The gap is 4.7 eV for LiTaO₃, 2.75 eV for Li₃AlP₂, 3.57 eV for LiInS₂, 0 eV for Li₂IrSi₃, 3.79 eV for K0.8Ti1.73Li0.27O4, 5.7 eV for Cs₂LiYBr₆, 2.18 eV for Li₃GaP₂, 2.18 eV for Li₂BaSnSe₄, 7.6 eV for LiBr and 3.0 eV for Li₂O₂.